Band gap
- Pb0.94Sn0.06Se0.94Te0.06: 0.16 eV
- LiGaSe2: 3.57 eV